The bandgap in Ca2Si5N8 amounts to 4.96 eV.

ReSi is a metal, with no bandgap.

KCeSiS4 is a semiconductor. Its bandgap is approximately 2.68 eV.

The bandgap in Ce3Cl(SiS4)2 amounts to 2.77 eV.

Tl4SiSe4 has a 1.7 eV bandgap.

The conduction band of Na4MgSi2Se6 lies 2.85 eV above its valence band.

Take the bandgap of SiSe2 to be about 2.4 eV.

TiSiRu2 is characterized by a bandgap of 0.24 eV.

For SiSn2S4, the bandgap is around 2.0 eV.

The bandgap of Ni2Si is 0 eV, as it is metallic.